Cs2NaLu0.995Ce0.005Br6
Energy gap: 6.46 eV

CeRhSi3
Energy gap: 0 eV

CeAu2Si2
Energy gap: 0 eV

CeRhSn
Energy gap: 0 eV

CeO2
Energy gap: 3.2 eV

CeCu2Si2
Energy gap: 0 eV

CeVO4
Energy gap: 1.8 eV

Ce3PdIn11
Energy gap: 0 eV

CeRh2As2
Energy gap: 0 eV

CePt2In7
Energy gap: 0 eV